compound	value (measured) [K per at.% Sn]
VO2 (P42/mnm, film): Approximate rise of the transition temperature between metallic rutile VO2 and its low-temperature insulating monoclinic phase, per at.% of Sn4+ dopant, in thin films (positive means that the rutile phase sets in at a higher temperature)	1